Triniobium aluminide is a metal, with no energy gap. Cs₂Nb₄O₁₁ has a 3.7 eV energy gap. PbFe0.5Nb0.5O3 exhibits an energy gap of 2.67 eV. What is the energy gap of Nb₃As? It has none, as it is a metal. Nb0.6Ru0.4 is a metallic conductor, and has no energy gap. NbRh is a metallic conductor, and has no energy gap.